LaAl3Pd2
Band gap: 0 eV

K2PdCl4
Band gap: 1.83 eV

Pd4Se
Band gap: 0 eV

BaPd2As2
Band gap: 0 eV

Pd5B2
Band gap: 0 eV

Pd2YSn
Band gap: 0 eV